{"formula": "GaAs (F-43m, film): Approximate Ge fraction x in metastable (GaAs)1-x(Ge2)x, with Ge replacing both Ga and As, above which the zinc-blende structure gives way to the diamond structure", "source": "experimental", "value [Ge atomic fraction]": 0.35}